The band gap is 2.36 eV in Cu0.65Ga0.615Ge0.375S2, against 1.3 eV in Ga2Se1.2Te1.8.